Measured properties

Task: give the experimental result for Zn4Si2H4O10 (Imm2, powder, 298.15 K).
Answer: standard entropy 369.6 J/(mol K)

Task: give the experimental result for Al (Fm-3m, 298.15 K).
Answer: standard entropy 28.3 J/(mol K)

Task: give the experimental result for MnTe (P63/mmc, powder, 298 K).
Answer: standard entropy 92.8 J/(mol K)

Q: What standard entropy has been measured for ZnCr2O4 (Fd-3m, 298.15 K)?
A: 128.6 J/(mol K).

Q: What standard entropy has been measured for TlIO3 (R3m, 298.15 K)?
A: 176.6 J/(mol K).

Task: give the experimental result for Cu0.5Au0.5 (P4/mmm, 298.15 K).
Answer: standard entropy 40.97 J/(mol K)

Q: What standard entropy has been measured for CeS (Fm-3m, 298.15 K)?
A: 78.2 J/(mol K).

Task: give the experimental result for BiTeBr (P3m1, 298 K).
Answer: standard entropy 151.5 J/(mol K)

Q: What standard entropy has been measured for KAl(SO4)2 (P321, 298.15 K)?
A: 204.7 J/(mol K).

Q: What standard entropy has been measured for Ca2MgSi2O7 (P-421m, 298.15 K)?
A: 212.5 J/(mol K).

Task: give the experimental result for TiBr4 (Pa-3, 298.15 K).
Answer: standard entropy 244 J/(mol K)

Q: What standard entropy has been measured for Ni2Te3O8 (C2/c, powder, 298.15 K)?
A: 293.3 J/(mol K).

Task: give the experimental result for TiO2 (Pbca, brookite, 298 K).
Answer: standard entropy 52.59 J/(mol K)

Q: What standard entropy has been measured for PbI2 (P-3m1, 298.15 K)?
A: 175 J/(mol K).

Task: give the experimental result for CaNaPO4 (Pna21, powder, beta, orthorhombic low-temperature phase, 298 K).
Answer: standard entropy 137 J/(mol K)

Task: give the experimental result for LiBH4 (Pnma, orthorhombic room-temperature polymorph, 298.15 K).
Answer: standard entropy 75.78 J/(mol K)

Task: give the experimental result for As4S4 (C2/c, 298.15 K).
Answer: standard entropy 254.1 J/(mol K)

Task: give the experimental result for DyBr3 (R-3, 298.15 K).
Answer: standard entropy 212.3 J/(mol K)

Q: What standard entropy has been measured for PtTe (R-3m, 298.15 K)?
A: 81.22 J/(mol K).

Task: give the experimental result for SrCl2 (Fm-3m, 298.15 K).
Answer: standard entropy 115 J/(mol K)

Q: What standard entropy has been measured for CrF3 (R-3c, 298.15 K)?
A: 93.88 J/(mol K).

Task: give the experimental result for TlAgS (Pnma, 298 K).
Answer: standard entropy 136.7 J/(mol K)

Q: What standard entropy has been measured for CrSb2 (Pnnm, 298.15 K)?
A: 115 J/(mol K).

Q: What standard entropy has been measured for Rh (Fm-3m, 298.15 K)?
A: 31.5 J/(mol K).